Values from experiment

[experimental] C2H2O2Br (P21/c, 173 K): unit cell = 13.29 Å³ per atom
[experimental] Ti2Cu9B6O22 (P-1): unit cell = 10.87 Å³ per atom